For Zn(IO₃)₂, the band gap is 3.9 eV.

Y₂I₂C₂ is a metallic conductor, and has no band gap.